| Crystal | Band gap (eV) |
|---|---|
| Na6Si3S8O | 3.57 |
| Mn5SiB2 | 0 |
| Co3Si | 0 |
| Ir3Si5 | 1.2 |
| Al2SiO5 | 9.4 |
| Ca2Si | 0.9 |